Ta2Si
Band gap: 0 eV

CrSi
Band gap: 0 eV

SmSF
Band gap: 2.53 eV

SmPt2Si2
Band gap: 0 eV